Some typical values of the band gap are 1.28 eV for Y4O4Se2.83, 0.25 eV for Pb0.97Ge0.03Se, 3.52 eV for Sr3GeOSe4 and 2.0 eV for Tl2Ge2Se5.